What is the band gap of SnC2(SN)2? It is approximately 3.37 eV. What is the band gap of naphthalene? It is 5.0 eV. Nb2AsC has no band gap: it is a metal. C (diamond) is characterized by a band gap of 5.47 eV.